Some typical values of the band gap are 0 eV for FeTi, 3.1 eV for Bi3TiNbO9, 0 eV for TiBe2, 2.97 eV for TiOF2, 0 eV for V0.3333TiS2 and 3.82 eV for SrLa4Ti4O15.